The band gap is 3.65 eV for CsCa2Nb3O10 and 4.0 eV for As2O3.